Silver sulphate is a wide-gap material with a band gap of about 3.86 eV. $E_g$(RhAsS) = 1.2 eV. Copper cobalt sulfide is a metallic conductor, and has no band gap. Take the band gap of CuY3GeS7 to be 2.12 eV.